{"formula": "Cu (Fm-3m): Enthalpy of mixing of the disordered fcc Cu-Pt solid solution with 75 at.% Pt, per atom of alloy, from pure solid Cu and Pt (negative is exothermic)", "source": "lab-measured", "value [eV/atom]": -0.0723}
{"formula": "Cu (Fm-3m, 1350 K): Mixing enthalpy of disordered fcc Cu-Pd with 60 at.% Pd at 1350 K, per atom of alloy, relative to pure solid Cu and Pd (negative is exothermic)", "source": "lab-measured", "value [eV/atom]": -0.10503}